Band gap
- Li6PS5Cl: 3.88 eV
- LaBi2ClO4: 2.79 eV
- CsPbBrCl2: 2.88 eV
- CoCl2: 3.35 eV
- Cd4P2Cl3: 2.21 eV
- SrCl2: 7.5 eV
- Bi2YO4Cl: 2.5 eV
- K2PdCl4: 1.83 eV
- Pb4SCl6: 2.5 eV
- Gd2Cl3: 0.85 eV